CaKFe₄As₄ is metallic, so its forbidden gap is 0 eV. UAs₂ is a metal, with no forbidden gap.